Gap
- Cs3Bi2I6Br3: 2.05 eV
- Cs3Sb1.86Bi0.14Cl9: 2.88 eV
- Cs2PtI6: 1.3 eV
- CsCu5S3: 1.41 eV